B₄Rh₄Sm is metallic, so its band gap is 0 eV. B₁₂As₂ has a band gap of around 3.47 eV. Cr₂B has no band gap: it is a metal. BS (E_g = 3.1 eV) is a wide-gap material.